SrFe4Sb12 is a metal (Eg = 0 eV). The forbidden gap in TlFeSe2 amounts to approximately 0.68 eV. Iron monogermanide is a metal (Eg = 0 eV). Fe3Th7 is metallic, so its forbidden gap is 0 eV. Fe3Si5Y2 has no forbidden gap: it is a metal. Ferric iodate (Fe(IO3)3) is a semiconductor whose forbidden gap is 2.1 eV. Cadmium iron oxide has a wider forbidden gap (2.3 eV) than Al2(FeSi)3 (0.18 eV). The valence and conduction bands of K0.8Fe1.6Se2 are separated by around 0.5 eV. The forbidden gap of LaFe2As2 is 0 eV, as it is metallic.